- TiFe2O5 (Cmcm, along b, 293 to 1293 K): linear thermal expansion coefficient (measured) 10.1 10⁻⁶/K
- NbB1.99 (P6/mmm, in the basal plane, 300 K): linear thermal expansion coefficient (measured) 6.6 10⁻⁶/K
- ScF3 (Pm-3m, powder, cubic ReO3-type, 295 to 800 K): linear thermal expansion coefficient (measured) -3.4 10⁻⁶/K
- Sc0.9Yb0.1BO3 (R-3c, along c, 303 to 774 K): linear thermal expansion coefficient (measured) 10.24 10⁻⁶/K
- Pd (Fm-3m, 298 K): linear thermal expansion coefficient (measured) 11.8 10⁻⁶/K
- KH (Fm-3m, 295 K): linear thermal expansion coefficient (measured) 36 10⁻⁶/K
- GaN (P63mc, 295 K): linear thermal expansion coefficient (measured) 3.37 10⁻⁶/K
- NiAl2O4 (Fd-3m, powder, 298 to 773 K): linear thermal expansion coefficient (measured) 6.47 10⁻⁶/K